| Compound | Eg (eV) |
|---|---|
| AgAsS₂ | 2.08 |
| arsenic(III) iodide | 2.08 |
| iron monoarsenide | 0 |
| RuPAs | 0.8 |
| iron arsenic sulfide | 0.78 |
| In0.821Ga0.179As | 0.54 |